Cu₄Al₃ is a metal ($E_g$ = 0 eV).

The band gap of Cu₂Sb is 0 eV, as it is metallic.

Consider Cu₃LuS₃, which has a band gap of around 1.5 eV.

The valence and conduction bands of Ba₂ThCu₂S₅ are separated by approximately 1.86 eV.

The accepted value for the band gap of Cu₂ZnGeSe₄ is 1.63 eV.

Cu₆Si₆O₂₄H₁₂ has a 3.8 eV band gap.